LaZnAsO
Band gap: 1.5 eV

SrIn2O4
Band gap: 3.6 eV

PbHfO3
Band gap: 3.4 eV

Ge0.969Ga0.026Mo0.005O2
Band gap: 4.6 eV